| formula | unit cell, experimental |
|---|---|
| UNCl (P4/nmm) | a = 3.979 Å, c = 6.811 Å, 17.97 Å³ per atom |
| YMn0.9Ga0.1O3 (P63cm, doped, hexagonal, 6 K) | a = 6.138 Å |
| Li2CuO2 (Immm, powder, 295 K) | c = 9.426 Å |
| Fe8O17 (P1) | 13.64 Å³ per atom |